| Compound | Gap (eV) |
|---|---|
| Lu | 0 |
| Lu2O2Bi | 0 |